Values from experiment

compound	unit cell (experimental)
Mn2.69Fe0.62Ge (P63/mmc)	a = 5.294 Å, c = 4.281 Å
Na3VS4 (P-421c, tetragonal Na3[VS4], 130 K)	a = 13.44 Å, c = 7.907 Å
Li3V6O13 (C2/m, 295 K)	10.53 Å³ per atom
Sm3Ge2Ru2 (Pbcm)	a = 5.62 Å, b = 7.808 Å, c = 13.567 Å, 21.26 Å³ per atom